Laboratory data

compound & method & unit cell \\
\hline
Li2ZrN2 (P-3m1, powder) & experiment & a = 3.285 Å, c = 5.461 Å \\
Ba2CeBiO6 (Pnma) & experiment & a = 6.179 Å, b = 8.729 Å, c = 6.216 Å \\
Be2SiO4 (R-3) & experiment & a = 12.472 Å, c = 8.253 Å \\
TiAu (Pmma, orthorhombic Pmma, 5 K) & experiment & a = 4.622 Å, b = 2.914 Å, c = 4.897 Å \\
In1.836Fe0.164O3 (R-3c, nanostructure) & experiment & a = 5.452 Å, c = 14.401 Å \\
SrTl2O4 (Pnma) & experiment & a = 10.041 Å, b = 3.401 Å, c = 11.697 Å, 14.27 Å³ per atom \\
Na3InP2 (P21/c) & experiment & 22.15 Å³ per atom \\
Sr2CdP2 (Cmc21, 200 K) & experiment & a = 4.326 Å \\
LiFeAs (P4/nmm) & experiment & c = 6.364 Å \\
H12RuC4S2NCl3O3 (P21/c, 293 K) & experiment & 12.57 Å³ per atom \\
KZnF3 (Pm-3m) & experiment & a = 4.056 Å \\
Na2Cu3H8Se4O16 (P21/c, 296 K) & experiment & 11.22 Å³ per atom \\
Ca19In8N7 (Fm-3m, powder) & experiment & a = 14.716 Å \\
C12H17NO3S (P1, 296 K) & experiment & 9.47 Å³ per atom \\
Ba(BiO3)2 (P-31m, powder) & experiment & a = 5.576 Å, c = 5.789 Å \\
NO2SbF6 (Cmmm, 150 K) & experiment & a = 6.812 Å, b = 7.352 Å, c = 5.566 Å \\
GdHSe (P-6m2) & experiment & c = 3.926 Å \\
FeBr2 (P-3m1) & experiment & c = 6.23 Å \\
B3H5 (P21/c) & experiment & 9.07 Å³ per atom \\
K2PtS15 (Cc) & experiment & 27.53 Å³ per atom \\
Li11La12Fe3O28 (P4/mbm) & experiment & a = 13.24 Å, c = 7.497 Å, 12.17 Å³ per atom \\
KNpCuS3 (Cmcm, 296 K) & experiment & a = 3.962 Å, b = 13.862 Å, c = 10.234 Å, 23.42 Å³ per atom \\
CaH4C5N2O5 (P21/c, 295 K) & experiment & 9.88 Å³ per atom \\
La0.952Gd0.048VO4 (I41/amd, nanostructure) & experiment & a = 7.431 Å, c = 6.524 Å \\
Sr2H3NO6 (P-62m) & experiment & a = 6.604 Å, c = 3.558 Å \\
BaCdSbF (P4/nmm, 200 K) & experiment & c = 9.74 Å \\
Cu3TeS3Cl (R3m, 293 K) & experiment & a = 7.361 Å, c = 10.401 Å, 20.34 Å³ per atom \\
UNiAl (P-62m) & experiment & a = 6.733 Å, c = 4.035 Å \\
Sc2SO2 (P63/mmc) & experiment & a = 3.52 Å, c = 12.519 Å, 13.43 Å³ per atom \\
Mg0.865Ca0.135S (Fm-3m) & experiment & a = 5.262 Å \\
H6C3Br2O (C2/c, 110 K) & experiment & 13.68 Å³ per atom \\
Cd0.8Zn0.2S (P63mc) & experiment & a = 4.09 Å, c = 6.7 Å \\